The conduction band of Sr₂CaTeO₆ lies about 3.75 eV above its valence band. How wide is the band gap in CuTeI? It's approximately 1.4 eV. Sc₆FeTe₂ has no band gap: it is a metal. The valence and conduction bands of calcium telluride (CaTe) are separated by 4.1 eV.